What is the band gap of La3InO? It has none, as it is a metal.

SmNbO4 is a wide-gap material. Its band gap is 4.95 eV.

Consider Bi2CrO6, which has a band gap of around 2.05 eV.

Consider CaO, which has a band gap of 7.0 eV.

The band gap of Ti0.997V0.003O2 is 3.16 eV.

The conduction band of V2O3 lies around 0.6 eV above its valence band.

Lu3Ga5O12 has a wider band gap (5.53 eV) than Sm4Se3O4 (1.9 eV).

Gd3WO6Cl3 has a band gap of 3.65 eV.

Sr2ZnMoO6 is a semiconductor with a band gap of 2.7 eV.